Values from experiment

## Ti0.615V0.385 (Im-3m, 298 K)
Lab-measured results
elastic constant C11: 149 GPa

## Cu0.9Au0.1 (Fm-3m)
Lab-measured results
elastic constant C11: 174.7 GPa